Consider ScV0.2P0.8O4, which has a bandgap of around 4.18 eV. The bandgap of Ga5V2 is 0 eV, as it is metallic.